With a bandgap of 2.5 eV, Y₄Si₃S₁₂ is a semiconductor.

YPdBi is a narrow-gap material. Its bandgap is approximately 0.1 eV.

Pt₂Y₃ is a metal ($E_g$ = 0 eV).

YZn is a metal ($E_g$ = 0 eV).

YSi₂ has a bandgap of 0 eV. It is a metal.

YN ($E_g$ = 1.5 eV) is a semiconductor.